NiGa2S4 possesses a bandgap of around 1.5 eV.

Ni21Zr8 has no bandgap: it is a metal.